Table 3. Band gap of some solids
Material	E_g (eV)
Ca2GeGa2S6O	3.15
Ca5Bi2(NH)2	0.94